KCu4Se3
Band gap: 0 eV

CuNb3O8
Band gap: 1.3 eV

Cu2GeS3
Band gap: 1.59 eV

Ba2Cd2Cu2S5
Band gap: 2.21 eV

CuAlBr2Cl2
Band gap: 4.39 eV

Cu0.75Ag0.2InTe2
Band gap: 0.93 eV

Cu3BiS3
Band gap: 1.2 eV

Cs4CuSb2Cl12
Band gap: 1.0 eV

Cu2CdGeS3.2Se0.8
Band gap: 1.88 eV

GaCuO2 (Pna21)
Band gap: 1.47 eV